Ca₃N₂
Band gap: 1.55 eV

CaV₂O₄
Band gap: 0.07 eV

CaMnO₃
Band gap: 1.55 eV

CaS
Band gap: 4.4 eV

KCaF₃
Band gap: 10.86 eV

Cd0.9432Zn0.0568Te
Band gap: 1.55 eV

Ag₅Cd₈
Band gap: 0 eV

ZnCdSe₂
Band gap: 2.1 eV

CsCdYSe₃
Band gap: 2.54 eV

CdSiO₃
Band gap: 5.1 eV